NaAl(MoO4)2 is known to have a gap of 4.5 eV. The gap in MnSb2S4 amounts to 1.0 eV. The gap in Mn2Ga2S5 amounts to 1.58 eV. What is the gap of CaMnGe2O6? It is around 3.44 eV. What is the gap of MnTa4S8? It has none, as it is a metal. Li2SrMn2N2 is a metal, with no gap.